$E_g$(LaWN₃) = 1.2 eV.

BaLa₂ZnO₅ is characterized by a band gap of 4.7 eV.

NaLa(WO₄)₂ has a wider band gap (4.07 eV) than LaMnO₃ (1.1 eV).